Measured properties

Experiments find that Tl3PbBr5 (P41) has a unit cell of a = 8.903 Å, c = 15.486 Å, 34.10 Å³ per atom.

Experiments find that La4Sb3 (I-43d) has a unit cell of a = 9.649 Å, 32.08 Å³ per atom.

Experiment gives Sr5Sn3 (I4/mcm) a unit cell of a = 8.54 Å, c = 16.06 Å, 36.60 Å³ per atom.

Experiments find that GeP (C2/m, 90 K) has a unit cell of 20.75 Å³ per atom.